Ba3LaNb3O12 ($E_g$ = 4.07 eV) is a wide-gap material.

BaTeO3 (P21/m) and Ba2WO5 have band gaps of 3.7 and 3.9 eV, respectively.

The band gap of BaFe1.79Se3 is 0.3 eV.

BaSe is a wide-gap material with a band gap of 3.7 eV.

Ba2ScTaO6 possesses a band gap of approximately 4.66 eV.